Band-gap energy
- Cs4MnSb2Cl12: 2.98 eV
- Sr2Sb2O7: 4.0 eV